KYW2O8 (C2/c) was studied experimentally, and its unit cell equals 13.1 Å³ per atom. As measured, YbFe2O4 (R-3m) is found to have a unit cell of a = 3.45 Å. GaPt3 (P4/mbm) was studied experimentally, and its unit cell equals a = 5.47 Å, c = 7.89 Å, 14.8 Å³ per atom. As measured, CaFeSbAs2O7 (I41/a) is found to have a unit cell of a = 16.14 Å, c = 10.71 Å, 14.5 Å³ per atom. Sr2Cu2TeBr2O6 (P21/c, 291 K) was studied experimentally, and its unit cell equals 17.6 Å³ per atom. As measured, Li2VO2F (Fm-3m) is found to have a unit cell of a = 4.12 Å. Ba2PbO4 (I4/mmm) was studied experimentally, and its unit cell equals a = 4.3 Å, c = 13.23 Å, 17.4 Å³ per atom. CdHg4Te5 (F-43m, 300 K) was studied experimentally, and its unit cell equals a = 6.46 Å. BaFe1.24Ru0.76As2 (I4/mmm, 295 K) was studied experimentally, and its unit cell equals a = 4.03 Å, c = 12.75 Å. As measured, C40H24S2 (P-1, 200 K) is found to have a unit cell of a = 7.51 Å, b = 8.63 Å, c = 11.65 Å. As measured, Mn3Fe2Si3 (P63/mcm, hexagonal Mn5Si3-type, 300 K) is found to have a unit cell of a = 6.85 Å, c = 4.76 Å. As measured, C10H18Br2N4S2Sn (P-1, 293 K) is found to have a unit cell of 11.7 Å³ per atom. As measured, C10H4NS2 (P21/c, 173 K) is found to have a unit cell of 11.7 Å³ per atom. HoHSe (P-6m2) was studied experimentally, and its unit cell equals a = 3.82 Å. As measured, La2Fe2S5 (Cmc21) is found to have a unit cell of a = 4 Å, b = 16.48 Å, c = 11.39 Å, 20.9 Å³ per atom. As measured, H4WN2O3 (P3221, 100 K) is found to have a unit cell of a = 5.8 Å, c = 9.23 Å, 9.0 Å³ per atom. CsCl (Pm-3m) was studied experimentally, and its unit cell equals a = 4.12 Å, 34.8 Å³ per atom. As measured, LuP5O14 (C2/c, 298 K) is found to have a unit cell of 12.5 Å³ per atom. As measured, NdCdAsO (P4/nmm) is found to have a unit cell of a = 4.15 Å. As measured, TbZn (Pm-3m) is found to have a unit cell of a = 3.56 Å, 22.6 Å³ per atom. H8C5SN4O (P21/c, 293 K) was studied experimentally, and its unit cell equals 10.2 Å³ per atom. As measured, Cd2SiO4 (Fddd) is found to have a unit cell of c = 11.8 Å. As measured, K3TlF6 (Fd-3) is found to have a unit cell of a = 17.86 Å, 17.8 Å³ per atom. As measured, BiB3O6 (C2, monoclinic) is found to have a unit cell of a = 7.12 Å, b = 4.99 Å, c = 6.51 Å.